As measured, Mg3Al2Si3O12 (Ia-3d, 295 K) is found to have a transverse speed of sound of 5.1 km/s.

Zr0.7Ti0.3 (P63/mmc, 298 K) was studied experimentally, and its transverse speed of sound equals 2.4 km/s.

As measured, Zr (P63/mmc, polycrystal, 298 K) is found to have a transverse speed of sound of 2.4 km/s.

ZnTiNi2Sb2 (F-43m) was studied experimentally, and its transverse speed of sound equals 2.6 km/s.

As measured, KBr (Fm-3m) is found to have a transverse speed of sound of 1.7 km/s.

Zr1.12Ir0.98Sb0.90 (F-43m, 97% dense, 295 K) was studied experimentally, and its transverse speed of sound equals 2.5 km/s.

MgAl2O4 (Fd-3m) was studied experimentally, and its transverse speed of sound equals 5.6 km/s.